formula & method & unit cell \\
\hline
Mn3SnC (Pm-3m, powder, cubic antiperovskite, 300 K) & experiment & a = 3.99 Å \\
CaUO4 (R-3m) & experiment & a = 3.88 Å, c = 17.56 Å \\
Li2CdSn (F-43m) & experiment & a = 6.73 Å \\
LiMnO2 (Pmmn) & experiment & a = 2.8 Å, b = 4.58 Å, c = 5.76 Å, 9.2 Å³ per atom \\